The gap of C₄H₁₉Cs₁₉Hg₇N₄Se₁₉ is 2.1 eV.

The valence and conduction bands of Cd₂NF are separated by 2.48 eV.

Take the gap of CaNbO₂N to be around 2.0 eV.

SrSi₆N₈ has a gap of approximately 3.6 eV.

The gap of C₁₆H₂₄Cl₄CuN₂ is around 2.53 eV.

The valence and conduction bands of Ta0.5Hf0.5N0.5O1.5 are separated by about 2.27 eV.

MnSiN₂ exhibits a gap of 3.5 eV.

For Si₄Al₂O₂N₆, the gap is 6.2 eV.

The gap of Ta₂N is 0 eV, as it is metallic.

For SrNbO₂N, the gap is 1.8 eV.